Niobium digermanide is a metal (E_g = 0 eV). The gap is 1.49 eV in Nb3Se5Cl7, against 1.0 eV in niobium(V) iodide (NbI5). NbCu3Se4 is characterized by a gap of 2.14 eV.